Band gap
- lithium metagermanate: 6.0 eV
- YbNi2Ge2: 0 eV